The bandgap is 0 eV for Ta₂PdSe₆, 0 eV for tantalum heminitride, 4.01 eV for LiNb0.11Ta0.89O3, 0 eV for Ta₂Al, 0 eV for TaGe0.5Si1.5 and 2.4 eV for TaON (P21/c).